NiAl3 is a metal (E_g = 0 eV).

E_g(CuAl0.5Ga0.5O2) = 2.84 eV.

Er2Al3Si2 is metallic, so its bandgap is 0 eV.

AgAlSnSe4's bandgap is about 1.85 eV.